Some typical values of the band gap are 0 eV for Pu, 0 eV for PuPd₃, 10.9 eV for RbCaF₃, 0 eV for RbFe₂As₂, 1.43 eV for Rb₂TeI₆ and 0 eV for Rb.